Reported measurements

[measured] Rb (I41/amd, 300 K): Volume per atom of I41/amd (tI4, Rb-V) rubidium under a pressure of 30 GPa at 300 K, against 92.9 A^3 for bcc rubidium at ambient pressure (the difference includes the compression): value = 22.1 A^3/atom